Laboratory data

- SnO2 (P42/mnm, powder): Solubility limit of vanadium (dissolved as V4+) in SnO2 in vanadium-tin yellow pigment, expressed as weight percent of V2O5: value (experimental) 0.9 wt% as V2O5